Take the band gap of Cu2ZnSiTe4 to be approximately 1.47 eV.

Cu2MnGeS4 is characterized by a band gap of about 2.21 eV.

Cs3Cu2I5 is a wide-gap material whose band gap is about 3.8 eV.

Take the band gap of EuErCuSe3 to be 1.79 eV.

Another example is Cu1.96Zn0.99Ge0.28Si0.74Se4, with a band gap of 1.86 eV.

Cu2Lu is a metal (Eg = 0 eV).